Laboratory data

In the laboratory, BaAl9Fe2 (P6/mmm, powder, 300 K) shows a unit cell of a = 8.019 Å, c = 3.935 Å.
According to lab measurements, Bi2Rh (P-1, 295 K) has a unit cell of a = 6.743 Å, b = 7.03 Å, c = 7.067 Å.